Gap
- Rb6Ta4S25: 2.35 eV
- RbHfCuSe3: 1.2 eV